Values from experiment

formula & method & ordered moment [μB] \\
\hline
CoFeMnGa (F-43m, for Co, 295 K) & experiment & 0.85 \\
Mn5Si3 (P63/mcm, the largest of the sites' moments, for Mn) & experiment & 2.3 \\
Nd2NiO4 (P42/ncm, powder, low-temperature tetragonal (LTT) Ruddlesden-Popper, for Ni, 1.5 K) & experiment & 1.59 \\
CaMnSi (P4/nmm, powder, for Mn) & experiment & 3.27 \\
Li2CuO2 (Immm, powder, orthorhombic Immm, for Cu) & experiment & 0.96 \\
Pr2Ru2O7 (Fd-3m, powder, cubic pyrochlore, for Ru, 1.5 K) & experiment & 1.48 \\
KRuO4 (I41/a, powder, for Ru, 3.5 K) & experiment & 0.57 \\
YbNi4P2 (P42/mnm, ceramic, tetragonal ZrFe4Si2 type, for Yb, 0.06 K) & experiment & 0.05 \\
HoNiSn (Pnma, for Ho, 1.4 K) & experiment & 8.5 \\
UGeS (P4/nmm, powder, for U, 4 K) & experiment & 1.26 \\
AgNiO2 (P6322, powder, 2H hexagonal, charge-ordered sqrt3 x sqrt3 cell, for Ni, 4 K) & experiment & 1.522 \\
NdRh2Si2 (I4/mmm, powder, for Nd, 4.2 K) & experiment & 3.25 \\
Er2Si2O7 (C2/m, powder, C-type thortveitite, monoclinic, for Er, 0.32 K) & experiment & 6.61 \\
Nd2ScNbO7 (Fd-3m, pyrochlore, Sc/Nb disordered on B site, for Nd) & experiment & 2.2 \\
Fe2.057Ge0.943O4 (Fd-3m, for Fe) & experiment & 3 \\
Sr2YOsO6 (P21/c, powder, for Os) & experiment & 1.91 \\
La2Mn2Se2O3 (I4/mmm, powder, for Mn, 6 K) & experiment & 4.147 \\
Lu(Fe2Ge)2 (Pnnm, by neutron diffraction, for Fe) & experiment & 0.44 \\
Li2CuO2 (Immm, orthorhombic Immm, for Cu, 2 K) & experiment & 0.963 \\
YMnO3 (P63cm, powder, hexagonal, for Mn, 30 K) & experiment & 2.9 \\
Cu0.3Zn0.7Cr2Se4 (Fd-3m, for Cr) & experiment & 2.57 \\
CoPS3 (C2/m, monoclinic layered, for Co, 10 K) & experiment & 3.5 \\
Cs3Fe2Cl9 (P63/mmc, powder, hexagonal, for Fe, 1.6 K) & experiment & 4.23 \\
CuFeS2 (I-42d, powder, chalcopyrite, tetragonal, for Fe, 4.2 K) & experiment & 3.57 \\